C (diamond) possesses a band gap of approximately 5.47 eV.

Al₅C₃N possesses a band gap of 2.2 eV.

The band gap of KC₆ is 0 eV, as it is metallic.

Lithium carbonate has a wider band gap (7.5 eV) than manganese(II) carbodiimide (3.4 eV).

CsPbCO₃F is a wide-gap material. Its band gap is 4.15 eV.